The band gap of Mo4P3 is 0 eV, as it is metallic. What is the band gap of ScV0.1P0.9O4? It is 4.24 eV. The accepted value for the band gap of lithium zinc thiophosphate is 3.38 eV. Copper diphosphide possesses a band gap of approximately 1.55 eV.